- CoS2 (Pa-3): Fraction x of S replaced by Se in Co(S1-xSex)2 at and above which ferromagnetism is lost and the crystal is an exchange-enhanced Pauli paramagnet (zero field, ambient pressure): value (experimental) 0.12 fraction of S sites